Lithium iridate (Li2IrO3) exhibits a band gap of approximately 0.34 eV. IrGe is a metal, with no band gap.